The bandgap of rhenium is 0 eV, as it is metallic.

Re₂Zr is a metallic conductor, and has no bandgap.

Re₃Si₅Y₂ is a metallic conductor, and has no bandgap.

Re₇B₃ has no bandgap: it is a metal.

Al₆Re is metallic, so its bandgap is 0 eV.

Re₂₄Sc₅ is a metal (E_g = 0 eV).

Re₂B has no bandgap: it is a metal.

The bandgap of La₄Re₆O₁₉ is 0 eV, as it is metallic.

V₃Re₇ is metallic, so its bandgap is 0 eV.

ReBe₂₂ has no bandgap: it is a metal.